Cd3P2 is characterized by an energy gap of around 0.55 eV. GaAs0.6P0.4 is a semiconductor whose energy gap is around 1.91 eV. CdP2 is a semiconductor whose energy gap is around 2.02 eV. BP's energy gap is 2.0 eV. The conduction band of MnPSe3 lies 2.27 eV above its valence band. Take the energy gap of FeP4 to be approximately 0.32 eV. The energy gap of CuP2 (1.55 eV) is narrower than that of Te2P2O9 (4.3 eV). Take the energy gap of Cs4GeP4S12 to be 3.1 eV. The energy gap of TaP is 0 eV, as it is metallic.